The forbidden gap is 1.49 eV for IrI3, 0 eV for LaIrSi, 1.9 eV for ZrIrSb, 0 eV for Ir2Y, 2.4 eV for TiIrSb, 1.1 eV for K3Sb (α), 2.3 eV for K4Ce2Ta10O30, 0 eV for KHg2, 0.84 eV for KBiSe2 (alloy) and 4.1 eV for K2BaP2S6.